CuCo2S4 (Fd-3m, 295 K) | lab-measured | resistivity 400 μΩ cm
Hg2Os2O7 (Fd-3m, 300 K) | lab-measured | resistivity 1000 μΩ cm
NbTe4 (P4/mcc, along c, 295 K) | lab-measured | resistivity 59.2 μΩ cm
Co (P63/mmc, 293 K) | lab-measured | resistivity 6.24 μΩ cm
TmIn3 (Pm-3m, 300 K) | lab-measured | resistivity 18.1 μΩ cm
Mn3Pt (Pm-3m, film, 5 nm, 295 K) | lab-measured | resistivity 125 μΩ cm
GdRh3C (Pm-3m, polycrystal, 295 K) | lab-measured | resistivity 180 μΩ cm
YNi2B2C (I4/mmm, 300 K) | lab-measured | resistivity 36 μΩ cm
Au2Pb0.951 (Fd-3m, 295 K) | lab-measured | resistivity 35.9 μΩ cm
NiAs (P63/mmc, powder, 300 K) | lab-measured | resistivity 34 μΩ cm
PtSe2 (P-3m1, hexagonal layered, in the basal plane, 295 K) | lab-measured | resistivity 130 μΩ cm
CaSi (Cmcm, polycrystal, 273 K) | lab-measured | resistivity 282 μΩ cm
CoFeNi (Fm-3m, 300 K) | lab-measured | resistivity 16 μΩ cm
Bi (R-3m, polycrystal, 273 K) | lab-measured | resistivity 107 μΩ cm
BaCr2As2 (I4/mmm, ThCr2Si2 type tetragonal, in the basal plane, 300 K) | lab-measured | resistivity 136 μΩ cm
Ti (P63/mmc, along c, 273 K) | lab-measured | resistivity 48 μΩ cm
CoSi (P213, film, 295 K) | lab-measured | resistivity 142 μΩ cm
UIr (P21/c, 295 K) | lab-measured | resistivity 80 μΩ cm
NbN (Fm-3m, film, 100 nm, 295 K) | lab-measured | resistivity 31.2 μΩ cm
LaFeAsO (P4/nmm, 300 K) | lab-measured | resistivity 6600 μΩ cm
LaAl1.04Si0.96 (I41/amd, 298 K) | lab-measured | resistivity 35 μΩ cm
CaKFe4As4 (P4/mmm, 1144-type layered iron arsenide, in the basal plane, 300 K) | lab-measured | resistivity 350 μΩ cm
ZrPtGe (Pnma, polycrystal, 300 K) | lab-measured | resistivity 431 μΩ cm
CeAl1.02Si0.98 (I41/amd, 298 K) | lab-measured | resistivity 68 μΩ cm
AlRu (Pm-3m, polycrystal, 300 K) | lab-measured | resistivity 14.3 μΩ cm
NbPtGe (Pnma, polycrystal, 300 K) | lab-measured | resistivity 195 μΩ cm
LaFePO (P4/nmm, in the basal plane, 300 K) | lab-measured | resistivity 410 μΩ cm
Tm (P63/mmc, polycrystal, 295 K) | lab-measured | resistivity 67.6 μΩ cm
Ce (P63/mmc, polycrystal, 295 K) | lab-measured | resistivity 82.8 μΩ cm
K(NiSe)2 (I4/mmm, polycrystal, 295 K) | lab-measured | resistivity 350 μΩ cm
Ti (P63/mmc, in the basal plane, 273 K) | lab-measured | resistivity 45.35 μΩ cm
CePd5Al2 (I4/mmm, polycrystal, 300 K) | lab-measured | resistivity 24 μΩ cm